Forbidden gap
- Ba8Sn4S15: 2.31 eV
- Sr3GeOS4: 4.1 eV
- BaZrS3: 1.81 eV
- Sr2CdGe2OS6: 3.13 eV
- Pu3S4: 0.5 eV
- KSb5S8: 1.82 eV